CeNiAsO has a gap of 0 eV. It is a metal. HoNiSb exhibits a gap of approximately 0.15 eV. What is the gap of nickel chromite? It is about 1.8 eV. Trinickel disulphide is a metal (E_g = 0 eV).